Values from experiment

[measured] Cs2In2Cl6 (I4/m, charge-ordered distorted double perovskite, optical absorbance in diamond anvil cell, 300 K): optical gap = 2.9 eV
[measured] CuNbO3 (C2/m, at an unstated temperature): optical gap = 2.0 eV